Experimental results

Fe2O3 (R-3c, corundum) by measurement -> magnetic order antiferromagnetic
Ca2FeClO3 (P4/nmm, with k = (1/2, 1/2, 0), at 4 K, by neutron powder diffraction, on a polycrystal) by measurement -> magnetic order antiferromagnetic
CuMnO2 (P-1, powder, triclinic, magnetically ordered) by measurement -> magnetic order antiferromagnetic
CsNiCl3 (P63/mmc, at 2 K) by measurement -> magnetic order antiferromagnetic
Ba3MnNb2O9 (P-3m1, in a 120° pattern, canted out of the plane, at 1.5 K, by neutron diffraction, on a powder) by measurement -> magnetic order antiferromagnetic
TbCrO4 (I41/a, of both Tb and Cr, k = (0, 0, 0), at 2 K, by neutron diffraction) by measurement -> magnetic order antiferromagnetic
CuHoIn (P-62m, by magnetic susceptibility) by measurement -> magnetic order antiferromagnetic
Na2NiFeF7 (Imma, at 4.2 K, by neutron diffraction, on a powder) by measurement -> magnetic order ferrimagnetic
Fe2PO5 (Pnma, in a C-type pattern) by measurement -> magnetic order antiferromagnetic
CrI3 (R-3, rhombohedral layered) by measurement -> magnetic order ferromagnetic
SrV2(PO5)2 (Fdd2, down to 0.4 K, from heat capacity in magnetic fields, on a polycrystal) by measurement -> magnetic order antiferromagnetic
TmCo2Ge2 (I4/mmm, of the Tm moments, down to 1.8 K, by magnetisation and specific heat, on a single crystal, for Tm) by measurement -> magnetic order antiferromagnetic
Nd2S3 (Pnma, at low temperature) by measurement -> magnetic order antiferromagnetic
In3Pu (Pm-3m, by nuclear quadrupole resonance, at low temperature) by measurement -> magnetic order antiferromagnetic
NaUO3 (Pnma, in a G-type pattern, by neutron diffraction, on a powder) by measurement -> magnetic order antiferromagnetic
B12Tb (Fm-3m, at low temperature) by measurement -> magnetic order antiferromagnetic